LuPd₂Si₂ is a metallic conductor, and has no energy gap. Lu₂S₃ exhibits an energy gap of approximately 3.18 eV.